ZnSe0.91Te0.09
Band gap: 2.42 eV

GeTe
Band gap: 0.7 eV

MgZn₃Te₄
Band gap: 2.4 eV

CsAgTeS₃
Band gap: 2.4 eV

Cd0.9432Zn0.0568Te
Band gap: 1.55 eV

NdCuTeO
Band gap: 2.26 eV

Zn₂Te₃O₈
Band gap: 3.75 eV

TlFeTe₂
Band gap: 0.42 eV

GdTe
Band gap: 0 eV

CuSeTe
Band gap: 0 eV